The valence and conduction bands of CuY3GeS7 are separated by about 2.12 eV. The band gap of Cu0.65Ga0.615Ge0.375S2 is approximately 2.36 eV. Na8Eu2(Ge2S6)2 (Eg = 2.15 eV) is a semiconductor. Eg(Ge(SeO3)2) = 5.27 eV. Cu1.92Zn0.98Ge0.18Si0.85Se4 is a semiconductor with a band gap of about 1.95 eV. GeFe2O4 is a semiconductor with a band gap of around 2.3 eV.